Reported measurements

| compound | value [Li fraction of Na sites], experimental |
|---|---|
| NaNbO3 (R3c, powder): Solubility limit of Li on the Na site of rhombohedral (R3c) NaNbO3: the largest x in LixNa1-xNbO3 before a LiNbO3-like phase separates, for ceramics annealed at 1050 C and measured at room temperature | 0.22 |